ReSeS exhibits a forbidden gap of about 1.39 eV. The valence and conduction bands of Mo6S3Br6 are separated by 1.64 eV. Li2PbSiS4 is a semiconductor whose forbidden gap is about 2.51 eV. The conduction band of InCuSeS lies about 1.2 eV above its valence band. Li2ZnGeS4 is characterized by a forbidden gap of about 4.07 eV. $E_g$(TlBiP2S6) = 1.81 eV. For Tl3NbS4, $E_g$ = 2.58 eV. The forbidden gap of KCeSiS4 is 2.68 eV. The accepted value for the forbidden gap of Ho3GaS6 is approximately 3.03 eV. Take the forbidden gap of CuGaS0.5Se1.5 to be around 1.87 eV.